Reported measurements

KNaC2 (Pnma, powder, 295 K) was studied experimentally, and its unit cell equals a = 7.4 Å, b = 5.42 Å, c = 7.74 Å.
As measured, LiBeH3 (Pnma) is found to have a unit cell of a = 4.54 Å, b = 6.3 Å, c = 4.41 Å, 6.3 Å³ per atom.
As measured, SrMo0.91Co0.09O4 (I41/a) is found to have a unit cell of a = 5.38 Å, c = 12.04 Å.
Ce3Pd3Bi4 (I-43d) was studied experimentally, and its unit cell equals a = 10.05 Å.
KBOF2 (P21/c, 296 K) was studied experimentally, and its unit cell equals 13.4 Å³ per atom.
BH5C5BrNO2 (P21/c, 120 K) was studied experimentally, and its unit cell equals 11.6 Å³ per atom.
As measured, CsTe2O5.82 (Fd-3m, 298 K) is found to have a unit cell of a = 10.34 Å.
Tl9SbTe6 (I4/m) was studied experimentally, and its unit cell equals a = 8.83 Å, c = 13 Å.
As measured, BaErFeCuO5 (P4mm) is found to have a unit cell of a = 3.87 Å, c = 7.65 Å.
MnCu2SnS4 (I-42m, 300 K) was studied experimentally, and its unit cell equals a = 5.52 Å, c = 10.81 Å.
As measured, K2SnCl6 (P21/c, powder, 40 K) is found to have a unit cell of a = 6.98 Å, b = 7.01 Å.
Ca2Ru0.9Ti0.1O4 (Pbca, doped, orthorhombic, insulating, 300 K) was studied experimentally, and its unit cell equals c = 11.95 Å.